It takes 0.65 eV to lift an electron across the bandgap of Pu2TeO2.

How wide is the bandgap in lutetium manganite? It's 1.1 eV.